Li6PS5Cl is characterized by a bandgap of about 3.88 eV.

The bandgap of tin(II) sulfide (SnS) is approximately 1.08 eV.